$E_g$(antimony selenide bromide (SbSeBr)) = 1.84 eV.

The bandgap of Rb7Sb3Cl16 is around 3.27 eV.